## Sr2FeMoO6 (I4/m, film): Rise in the saturation moment per formula unit of Sr2FeMoO6 films on SrTiO3(001) as the thickness grows from 50 to 160 nm and the in-plane compression relaxes from 0.79% to about 0.3% (positive means the thicker film has the larger moment)
Experimental results
value: 1 muB per formula unit

## VCoSb (F-43m, 2 K): Net ferromagnetic moment per formula unit of VCoSb at 2 K, from magnetization in fields up to 5.5 T (weak itinerant ferromagnet; neutron powder diffraction found no significant moment on V)
Experimental results
value: 0.17 muB per formula unit

## HfFe2 (Fd-3m, 4.2 K): Saturation magnetic moment per HfFe2 formula unit (two Fe atoms) at 4.2 K, in the ferromagnetic state with the Fe spins parallel
Experimental results
value: 3.36 muB per formula unit

## Mn2GaCo (F-43m, film, 30 nm, 295 K): Room-temperature saturation moment (the value itself, not a change) of a 30 nm Ta-capped (001) film of Ga-rich Mn1.7CoGa1.3 on Cr; thinning from 30 nm to 5 nm leaves it nearly unchanged, with all films on Cr or Ag buffers between 1.1 and 1.4 muB per formula unit
Experimental results
value: 1.27 muB per formula unit

## BaO2 (I4/mmm, powder, 5 K): Magnetization per formula unit at 5 K in a field of 5 T, with 41.2% of Ba replaced by K (not saturated: nearly linear in field, no long-range order)
Experimental results
value: 0.068 muB per formula unit

## MnB (Pnma, 5 K): Saturation moment per formula unit (one Mn atom) of ferromagnetic FeB-type MnB (Mn spins parallel), from magnetization at 5 K
Experimental results
value: 1.83 muB per formula unit